Table 2. Band gap of some solids
Material	$E_g$ (eV)
Ca₂Nb₂O₇	4.3
Ca₅(PO₄)₂(SiO₄)	5.16
Ca₂CuO₃	1.7
CaC₆	0